| Material | Band gap (eV) |
|---|---|
| Bi₄O₅I₂ | 2.18 |
| zinc metastannate (ZnSnO₃) | 3.5 |
| LiMgVO₄ | 3.43 |
| Y₂GdSbO₇ | 2.44 |
| Hg₂Ta₂O₇ | 1.8 |
| manganese(II) chromite (MnCr₂O₄) | 2.5 |